lithium metaborate (LiBO₂)
Band gap: 7.56 eV

BT2
Band gap: 3.4 eV

KGd(WO₄)₂
Band gap: 4.3 eV

Ba₂MgMoO₆
Band gap: 2.7 eV